Reported measurements

Q: What refractive index has been measured for ZnO (P63mc, film, at 630 nm, wurtzite)?
A: 1.9.

Task: give the experimental result for In2O3 (Ia-3).
Answer: refractive index 1.9985

Q: What refractive index has been measured for KTa0.75Nb0.25O3 (Pm-3m, at 633 nm)?
A: 2.2587.

Q: What refractive index has been measured for N2H8BeF4 (Pnma, powder, at 589 nm, middle principal value)?
A: 1.401.